Reported measurements

- C (Fd-3m, diamond cubic): highest zone-centre phonon (lab-measured) 1332 cm⁻¹
- In0.19Ga0.81As (F-43m, 295 K): highest zone-centre phonon (lab-measured) 265 cm⁻¹
- Nd2Ir2O7 (Fd-3m, cubic pyrochlore): highest zone-centre phonon (lab-measured) 619.4 cm⁻¹
- Rb2La2Ti3O10 (I4/mmm, powder): highest zone-centre phonon (lab-measured) 867 cm⁻¹